composition & method & value [A] \\
\hline
GaN (P63mc, film): Length of the basal (off-axis) Sc-N bonds in wurtzite ScxGa1-xN at x = 0.059, longer than the 1.947 A of the same Ga-N bonds in pure GaN & experiment & 2.05 \\
BN (P63mc, polycrystal): Cubic lattice constant of BN in the zinc blende structure, against a = 2.5494 Å and c = 4.2229 Å for wurtzite BN measured in the same study; zinc blende is about 0.5% denser than wurtzite & experiment & 3.6169 \\
FeSe2 (Pnnm): Lattice constant b (Pnnm) under 32 GPa at room temperature (5.787 A at ambient pressure) & experiment & 5.471 \\
La(FeSb3)4 (Im-3, 296 K): Metal-Sb bond length at room temperature, averaged over the shared Fe/Co site, in LaFe4Sb12 with Co in place of 31.5% of the Fe and the La site 74% occupied (La0.743Fe2.74Co1.26Sb12) & experiment & 2.5422 \\
InNi3 (P63/mmc): Measured lattice constant c of hexagonal Ni3In, a paramagnet with no magnetic order; the value itself, not a change (temperature not stated) & experiment & 4.234 \\
LiNiO2 (R-3m, powder, 100 K): Length of the four short Ni-O bonds per octahedron in the average C2/m structure of LiNiO2 at 100 K, where the six equal bonds of R-3m (1.9694 A in an R-3m fit to the same data) split into four short and two long & experiment & 1.9573 \\
K2SnCl6 (P4/mnc, P21/n setting): Measured lattice constant c of the monoclinic phase (No. 14) in the P21/n setting, stable below 255 K; temperature of measurement not stated & experiment & 9.99 \\
UNi5 (F-43m): Nearest U-U distance (a/sqrt2) when all the Ni is replaced by Cu, in the isostructural end member UCu5 of the UNi5-xCux series; it is up from 4.80 A in unsubstituted UNi5 & experiment & 4.96 \\
ZnGeN2 (Pna21, powder): Polar-axis lattice constant c of ZnGeN2 with Zn and Ge fully ordered in the Pna21 pattern, grown at 914 C; unchanged within error from 5.192 A in disordered material grown at 758 C & experiment & 5.193 \\
Nb3Sn (Pm-3n, powder): Nearest-neighbour Nb-Nb distance along the chains of Nb3Sn at 26 GPa hydrostatic pressure and room temperature, shortened from 2.644 A at ambient pressure (single-shell EXAFS fit, uncertainty 0.004 A; at 26 GPa it coincides with half the lattice constant) & experiment & 2.545 \\
FeNi (P4/mmm): Mean distance from a substitutional Ge atom to its 12 nearest Fe/Ni neighbours in L1_0 FeNi (meteoritic tetrataenite with 0.21-0.92 wt% Ge), by Ge K-edge EXAFS, uncertainty 0.005 A. In the same sample the mean nearest-neighbour distance is 2.5170 A around Ni and 2.534 A around Fe. Whether Ge replaces Ni or Fe was not determined & experiment & 2.524 \\
TiAl (P4/mmm, polycrystal): Lattice constant a of γ-TiAl (face-centred tetragonal cell, √2 times the primitive a) holding 11.9 at.% Nb and 45.5 at.% Al, quenched from 1000 °C, up from 4.014 Å at 5.0 at.% Nb (46.1 at.% Al) and 4.017 Å at 5.6 at.% Nb (46.5 at.% Al) & experiment & 4.032 \\
CoSi (P213): Nearest-neighbour Co-Si bond length in CoSi with 10% of Si replaced by Ge (2.33 A in undoped CoSi) & experiment & 2.34 \\
CeO2 (Fm-3m, powder, 295 K): Mean Nd–O first-shell distance around Nd on the Ce site in CeO2 with 20 mol% Nd and compensating oxygen vacancies (longer than the mean Ce–O distance of 2.373 Å in the same sample) & experiment & 2.497 \\
CoSi (P213): Nearest-neighbour Co-Ge bond length at Ge substituting for Si in CoSi0.85Ge0.15 (Co-Si is 2.33 A in undoped CoSi) & experiment & 2.41 \\
CaO (Fm-3m, powder, 295 K): Cd-O nearest-neighbour bond length in rock-salt CaO with 80% of the Ca replaced by Cd, at room temperature & experiment & 2.355 \\
Zr (P63/mmc, polycrystal, 298 K): Lattice constant a of hcp Zr compressed to 5.34 GPa at 298 K, down from 3.233 A at zero pressure & experiment & 3.176 \\
FeCo2Si (Fm-3m, powder): Distance from a Cr atom on the Fe site to its 8 nearest Co neighbours in Co2Fe0.5Cr0.5Si (50% of the Fe replaced by Cr); the Fe-Co distance in the same sample is 2.42 A & experiment & 2.45 \\
P (R-3m, 298 K): P-P bond length within a layer of A7 phosphorus under 6.05 GPa of hydrostatic pressure at 298 K (it shortens to 2.268 A at 9.72 GPa) & experiment & 2.292 \\
Fe2O3 (R-3c): Hexagonal lattice constant c of hematite at a quasi-hydrostatic pressure of 25.3 GPa, down from 13.7477 A at ambient pressure & experiment & 13.199 \\
MoP (P-6m2, powder): Lattice constant c under a hydrostatic pressure of 10.3 GPa at room temperature (down from 3.2050 A at ambient pressure) & experiment & 3.1708 \\
GeTe (R3m, powder, 295 K): In-plane lattice constant of the doubled hexagonal cell (twice the standard a) at room temperature with 50% of Ge replaced by Sn, up from 8.332 Å in undoped GeTe & experiment & 8.654 \\
CdO (Fm-3m, powder, 295 K): Nearest-neighbour Cd-O distance in CdO with 50% of the Cd replaced by Ca, at room temperature (2.347 A in pure CdO) & experiment & 2.364 \\
BaS (Fm-3m, powder): Cubic lattice constant of CsCl-type (Pm-3m, one formula unit per cell) BaS at about 6 GPa, near the transition from rocksalt: 3.69 A, against 6.16 A for rocksalt BaS (four formula units per cell) at 5 GPa and 6.39 A at ambient pressure & experiment & 3.69 \\